Measured properties

Nb3Se12I (P4/mnc, activated electrical transport, 295 K) by measurement -> band gap 0.2 eV
In0.5Ga1.5O3 (C2/m, monoclinic beta-Ga2O3 type (dominant)) by measurement -> band gap 4.55 eV
Sn0.98Ge0.02Se (Pnma, nanostructure, diffuse reflectance) by measurement -> band gap 0.91 eV
GaV4Se8 (F-43m, cubic lacunar spinel, infrared reflectivity, 300 K) by measurement -> band gap 0.17 eV